CuGa0.95In0.05Se2 is a semiconductor. Its gap is 1.65 eV.

For Ga4B2O9, $E_g$ = 4.46 eV.

The conduction band of Ga(IO3)3 lies around 3.94 eV above its valence band.

GaNb4S8's gap is around 0.13 eV.

The gap is 2.26 eV in GaP, against 2.18 eV in AgGaO2 (β).